The conduction band of BaGeOS2 lies 4.43 eV above its valence band. What is the band gap of gadolinium aluminium borate (GdAl3(BO3)4)? It is around 7.08 eV.